NaYbO2
Band gap: 4.5 eV

barium aluminate (BaAl2O4)
Band gap: 5.8 eV

Al0.2Ga1.8O3
Band gap: 4.79 eV

Bi2GaNbO7
Band gap: 2.75 eV

titanium(III) oxychloride (TiOCl)
Band gap: 1.8 eV

SrGe2O3S2
Band gap: 3.73 eV

Sr0.93La0.07TiO3
Band gap: 3.15 eV

KY(WO4)2
Band gap: 4.3 eV

uranium(VI) oxide
Band gap: 2.3 eV

silver(I) oxide (Ag2O)
Band gap: 1.2 eV